Forbidden gap
- CsInSnS₄: 2.92 eV
- Cs₂SnGeBr₆: 1.9 eV
- CFTS: 1.5 eV
- Pt₂SnU₂: 0 eV